Pb5S2I6 exhibits an energy gap of approximately 1.8 eV.

The energy gap of potassium hexaiodotellurate(IV) (K2TeI6) is about 1.38 eV.

Rubidium iodide (Eg = 6.1 eV) is an insulator.

Another example is BiOBr0.875I0.125, with an energy gap of 2.0 eV.